ZnBaOS is a wide-gap material with a band gap of 3.9 eV.

It takes around 2.4 eV to lift an electron across the band gap of AgSbO3 (ilmenite).

The valence and conduction bands of distrontium magnesium disilicate are separated by 7.0 eV.

It takes approximately 4.74 eV to lift an electron across the band gap of samarium oxide chloride.

Calcium titanate is a wide-gap material with a band gap of 3.5 eV.

The band gap in strontium yttrium oxide (SrY2O4) amounts to 6.1 eV.

Zinc orthotitanate is known to have a band gap of approximately 3.44 eV.

Cerium sesquioxide (Ce2O3) is a semiconductor whose band gap is about 2.4 eV.

Going from SrSn0.8Al0.2O3 to beryllia, the band gap rises from 4.0 eV to 10.6 eV.